The forbidden gap of Lu2S3 is about 3.18 eV.

The conduction band of Zr0.8Ti0.2S3 lies 1.65 eV above its valence band.

Pb4SCl6 has a 2.5 eV forbidden gap.

LaS0.513Se0.487F exhibits a forbidden gap of about 2.35 eV.

Another example is Cd(LuS2)2, with a forbidden gap of approximately 2.5 eV.

The forbidden gap in Gd2S3 amounts to 2.55 eV.

Ag2BaSiS4 is a semiconductor with a forbidden gap of about 2.2 eV.

E_g(HgS) = 2.0 eV.

Take the forbidden gap of SnS1.62Se0.38 to be around 1.79 eV.

The forbidden gap in SrEr2S4 amounts to 3.54 eV.